[measured] Nb3Sn (Pm-3n, polycrystal): Ta content at and above which Nb3Sn stays cubic at low temperature, its cubic-to-tetragonal (martensitic) transition, near 43 K when undoped, being suppressed: value = 2.8 at.% Ta